The forbidden gap is 0.15 eV for HoNiSb and 4.05 eV for Sr2Ni0.2Zn0.8TeO6.